Sr2ScO3CuSe is a semiconductor. Its band gap is approximately 2.95 eV. Going from scandium orthovanadate (ScVO4) to ScCuCa0.03O2, the band gap rises from 3.49 eV to 3.9 eV. The band gap of yttrium scandium aluminum garnet is around 6.0 eV.